K2Ti6O13
Band gap: 3.5 eV

Ce2TeO2
Band gap: 2.1 eV